Zn0.95Mg0.05O
Bandgap: 3.26 eV

TlMg
Bandgap: 0 eV

LiMgBi
Bandgap: 0.4 eV

Na4MgGe2Se6
Bandgap: 2.53 eV

barium magnesium fluoride (BaMgF4)
Bandgap: 9.5 eV

Mg2Ge0.6Si0.4
Bandgap: 0.75 eV

SrMg3SiN4
Bandgap: 3.9 eV

LaMg
Bandgap: 0 eV

magnesium silicide
Bandgap: 0.78 eV

magnesium dititanate (MgTi2O5)
Bandgap: 3.6 eV